| Material | Band gap (eV) |
|---|---|
| Ba2YInTe5 | 1.36 |
| Y2Ni7 | 0 |